LiLaSiS₄
Energy gap: 3.71 eV

Si₃(BiO₃)₄
Energy gap: 4.35 eV